Table 8. Band gap of some solids
Material	$E_g$ (eV)
Li2CoSn3S8	1.36
Li2ZnGeS4	4.07
lithium bromide (LiBr)	7.6
Li2ZnSnSe4	2.0
lithium thiogermanate (Li4GeS4)	4.13
lithium indium sulfide (LiInS2)	3.57
Li2CdGeS4	3.15
barium lithium fluoride	9.8
Li4CdSn2S7	2.59
Li2SrTa2O7	3.9